- GaAgS2 (I-42d): Pressure coefficient dEg/dP of the direct band gap of AgGaS2 under hydrostatic pressure; positive means the gap widens. Approximate linear slope from ambient pressure to 10.2 GPa, with no break at the second-order chalcopyrite-to-monoclinic transition near 4 GPa: value (experimental) 4 10^-2 eV/GPa